Measured properties

SrAl4O7 (C2/c) | experimental | unit cell a = 13.04 Å, b = 9.01 Å, c = 5.54 Å
C10H10Cl4CoN2 (P21/c, 293 K) | experimental | unit cell a = 7.67 Å, b = 19.74 Å, c = 9.49 Å
C2H8MgN2O4S2 (P21/c, powder) | experimental | unit cell b = 9.03 Å
Sn0.95Mn0.05O2 (P42/mnm) | experimental | unit cell a = 4.73 Å, c = 3.18 Å